Going from CoTiO3 to ScCuCa0.01O2, the energy gap rises from 2.25 eV to 3.91 eV.

What is the energy gap of Li2O? It is around 8.0 eV.

What is the energy gap of BaTiO3? It is about 3.22 eV.